Table 5. Band-gap energy of some solids
Material	E_g (eV)
Gd2CuO4	1.41
Bi12SiO20	3.25
Sn(IO3)4	3.96
YPO4	8.1
DyVO4	3.72
MgTi2O5	3.6